Measured properties

- Cr3Te4 (C2/m, powder, (I2/m setting, 5 K): In-plane lattice constant b (I2/m setting) in the magnetically ordered, mainly ferromagnetic state at 5 K, against 3.9268 A in the paramagnetic state at 350 K; thermal contraction is not subtracted: value (measured) 3.9299 A